The forbidden gap of zirconium tritelluride (ZrTe₃) is 0 eV, as it is metallic. The accepted value for the forbidden gap of CsCuZrS₃ is 1.42 eV. ZrCo₂Zn₂₀ is a metallic conductor, and has no forbidden gap. The forbidden gap of Zr₃Tl is 0 eV, as it is metallic. Zirconium monosulfide (ZrS) is a metallic conductor, and has no forbidden gap. What is the forbidden gap of Zr₂Al? It has none, as it is a metal.